The conduction band of NiOOH lies 1.75 eV above its valence band. The valence and conduction bands of C4H10N2O4 are separated by 5.1 eV. Take the band gap of EuH2 to be 1.85 eV. KH3(SeO3)2 has a band gap of about 4.88 eV.